Experiment gives Ba2FeBiS5 (Pnma, at a low temperature, by neutron diffraction, on a powder, for Fe) an ordered moment of 3.8 μB.